Table 6. Gap of some solids
Material	E_g (eV)
Ba3NaN	0
Na8Mn2(Ge2Se6)2	1.95
NaInS1.5Se0.5	2.89
sodium fluoride	11.5
Na2ZnSe2	2.9
Na0.5Bi2.5Nb2O9	3.46